Consider SnBi₂S₄, which has a bandgap of around 0.54 eV. What is the bandgap of BaBi₂Nb₂O₉? It is around 3.3 eV. For C₂₄H₅₆BiI₉N₄, $E_g$ = 1.58 eV. AgPbBiTe₃ possesses a bandgap of 0.28 eV. BiTeCl's bandgap is 0.7 eV. Bi₂ZnOB₂O₆ ($E_g$ = 3.03 eV) is a wide-gap material.